With a band gap of approximately 3.5 eV, CsZr0.5W1.5O6 is a wide-gap material. It takes about 4.9 eV to lift an electron across the band gap of BaZr0.999Bi0.001O3. The band gap of GeZr3 is 0 eV, as it is metallic. ZrGeTe4 has a band gap of approximately 0.5 eV.